For bismuth tantalate (BiTaO4), E_g = 2.7 eV.

It takes about 4.9 eV to lift an electron across the forbidden gap of BaZr0.999Bi0.001O3.

For AgPbBiTe3, the forbidden gap is 0.28 eV.

BBN is a wide-gap material whose forbidden gap is about 3.3 eV.

Bismuth cobaltate is a semiconductor whose forbidden gap is 1.7 eV.

Ba2Bi3 is a metallic conductor, and has no forbidden gap.

It takes around 0.15 eV to lift an electron across the forbidden gap of bismuth telluride (Bi2Te3).

The conduction band of Bi1.5Sb0.5Te1.7Se1.3 lies 0.24 eV above its valence band.

PtBiTe is a metal (E_g = 0 eV).

It takes around 0.94 eV to lift an electron across the forbidden gap of Ca5Bi2(NH)2.